LaSn3 has a gap of 0 eV. It is a metal.

Going from LaS3Y to KLaTiO4, the gap rises from 2.0 eV to 4.09 eV.

The gap of La3Sn5 is 0 eV, as it is metallic.

What is the gap of LaOMnAs? It is 1.07 eV.

What is the gap of La2IOs2? It has none, as it is a metal.